The accepted value for the forbidden gap of CdTiO3 is approximately 2.8 eV.

BaZr0.9999Bi0.0001O3 possesses a forbidden gap of about 4.9 eV.